Reported measurements

compound & method & unit cell \\
\hline
H3C2N2O (Cmcm, 299 K) & experiment & a = 7.373 Å, b = 7.546 Å, c = 10.579 Å, 9.20 Å³ per atom \\
H20C8N2O9 (C2/c, 86 K) & experiment & 9.10 Å³ per atom \\